formula & method & heat capacity [J/(mol K)] \\
\hline
CsCl (Pm-3m, 298.15 K) & experiment & 52 \\
Sr3NiIrO6 (R-3c, powder, rhombohedral K4CdCl6-type spin chain, 300 K) & experiment & 254 \\
NaCNO (R3m, 298 K) & experiment & 87 \\
NaIO3 (Pnma, 298.15 K) & experiment & 92 \\
LaIrSi3 (I4mm, ceramic, BaNiSn3-type tetragonal, 300 K) & experiment & 106 \\
Bi2Sb2(TeSe)3 (R-3m, 295 K) & experiment & 255 \\
KCl (Fm-3m, 300 K) & experiment & 52 \\
BP (F-43m, 300 K) & experiment & 31 \\
Nb0.75Sb0.25 (Pm-3n, 300 K) & experiment & 24 \\
C6H8O4 (P-1, 298 K) & experiment & 199 \\
ZnF2 (P42/mnm, 298.15 K) & experiment & 66 \\
FeS2 (Pa-3, 298.15 K) & experiment & 62 \\